Hf0.75Nb0.25 is a metallic conductor, and has no band gap.

With a band gap of 3.64 eV, CsNdNb2O7 is a wide-gap material.

BaNbO(IO3)5 has a band gap of approximately 3.64 eV.

Nb3Be is a metal, with no band gap.

NbBr5 has a 2.0 eV band gap.

The valence and conduction bands of Bi3TiNbO9 are separated by about 3.1 eV.

The accepted value for the band gap of MgNb2O6 is approximately 4.2 eV.

The band gap in Nb3O7F amounts to 3.39 eV.

NbNi2Ga has a band gap of 0 eV. It is a metal.

Take the band gap of GdNbO4 to be 4.93 eV.